The valence and conduction bands of Cs2SnI0.43Cl5.57 are separated by approximately 3.32 eV. Sn(IO3)4 is a wide-gap material with a band gap of approximately 3.96 eV. BiBr0.5I0.5 and Cs2Au2I6 have band gaps of 0.1 and 1.31 eV, respectively. Another example is Pb2.8SBr1.8I1.9, with a band gap of 2.29 eV. E_g(Bi2BrIO2) = 1.86 eV.